The forbidden gap is 0 eV for TmMo6Se8 and 0 eV for molybdenum diphosphide.